Sr0.95La0.05TiO3 is a wide-gap material whose band gap is 3.02 eV. Sr2YNbO6 is characterized by a band gap of around 3.9 eV. Sr3B6Rh8 is a metallic conductor, and has no band gap. With a band gap of 4.35 eV, Sr2SiS4 is a wide-gap material. The band gap in SrSn0.8Al0.2O3 amounts to approximately 4.0 eV. Eg(Sr3Sc2Cu2S2O5) = 3.14 eV. With a band gap of around 3.16 eV, SrGeOSe2 is a wide-gap material. SrLiAl3N4 is known to have a band gap of 4.7 eV. SrGe3 has a band gap of 0 eV. It is a metal. Eg(SrSi2O2N2) = 5.88 eV.